Table 5. Bandgap of some solids
Material	E_g (eV)
SrSnO3	4.16
Cs2HgSn3Se8	1.96
SnSe	0.9
Na4SnSe4	2.17
HgSn	0
Cs2SnS14	2.44
YbZnSn	0
Cu2BaSnSe4	1.72
BaSnS2	2.4
PbSnS3	1.05